Nb0.6Ir0.4 is a metal, with no band gap. Take the band gap of Rb7NbAs4 to be about 1.8 eV. What is the band gap of niobium pentaiodide (NbI5)? It is 1.0 eV. Nb6C5 is a metal (Eg = 0 eV). For PbFe0.5Nb0.5O3, the band gap is 2.67 eV. Another example is strontium bismuth niobium oxide (SrBi2Nb2O9), with a band gap of 3.43 eV.